Eg(LiNb0.11Ta0.89O3) = 4.01 eV.

Take the band gap of Cu₃TaSe₄ to be 2.35 eV.

Eg(RbWTaO₆) = 3.8 eV.

For K₃Ta₂AsS₁₁, the band gap is about 2.21 eV.